Table 2. Band gap of some solids
Material	$E_g$ (eV)
CuIn5S8	1.3
CsGdZnS3	3.7
Ba4Ge3S9Cl2	2.91
EuFBiS2	0
BaZrS3	1.81
CeErS3	1.3
TlS2	1.4
ZnPS3	3.4
C18H10Cl2O2S2	2.08
UAsS	0